Table 1. Band gap of some solids
Material	Eg (eV)
KTiAsO5	3.29
potassium chlorate(VII)	6.0
LaFePO	0
Gd2Ti2S2O5	1.88